Laboratory data

Experiments find that FeH16C4N2Cl4 (Pbca, 92 K) has a unit cell of a = 7.103 Å, b = 21.688 Å, c = 7.311 Å, 10.43 Å³ per atom.
Experiments find that NaVO3 (Pnma) has a unit cell of a = 14.147 Å, b = 3.65 Å, c = 5.364 Å, 13.85 Å³ per atom.